What is the band gap of Bi2Te1.5S1.5? It is about 0.2 eV. Bi₃Re₃O₁₁ is a metal, with no band gap.